| Material | Band gap (eV) |
|---|---|
| YNbO4 | 4.4 |
| BaNb2O6 | 3.77 |